Gap
- TiNi₂Sn: 0 eV
- PtTi₃: 0 eV
- titanium monosilicide (TiSi): 0 eV
- Rb1.54Cu0.77Ti7.23O16: 2.35 eV
- La₅Ti₂AgS₅O₇: 2.2 eV
- Sr₃Ti₂O₅F₄: 3.51 eV